formula & method & value [Ag atoms per formula unit] \\
\hline
InPd3 (I4/mmm, powder): Largest Ag content x in InPd3-xAgx that keeps the TiAl3-type structure, with Ag replacing Pd (assigned to the 2b site); above it elemental Ag segregates & experiment & 0.7 \\